Table 9. Bandgap of some solids
Material	E_g (eV)
CuLa3GeS7	2.57
Ba2ZnCu2(SeO)2	2.22